dimanganese phosphide (Mn₂P)
Band gap: 0 eV

cadmium silicon diphosphide (CdSiP₂)
Band gap: 2.2 eV

CeOs₄P₁₂
Band gap: 0.3 eV

trithorium tetraphosphide
Band gap: 0.43 eV

EuNi₂P₂
Band gap: 0 eV

CeZn₃P₃
Band gap: 0.37 eV

ZnP₂ (P41212)
Band gap: 2.21 eV

scandium monophosphide
Band gap: 1.1 eV

CrPS₄ (C2)
Band gap: 2.0 eV

indium monophosphide
Band gap: 1.35 eV